| Crystal | Energy gap (eV) |
|---|---|
| Ba2YTaO6 | 4.6 |
| Ga2O3 (β) | 4.85 |
| Bi2O2(BO2(OH)) | 2.85 |
| SnO2 | 3.6 |
| FeVO4 | 2.1 |
| K3GeS3(OH)(H2O) | 3.7 |